Some typical values of the band-gap energy are 0.17 eV for GaV4Se8, 2.67 eV for CuAlSe2, 1.3 eV for Tl3AsSe3, 0.94 eV for Sn4Se3S, 1.3 eV for Tl2SnSe3 and 1.78 eV for CsInSn2Se6.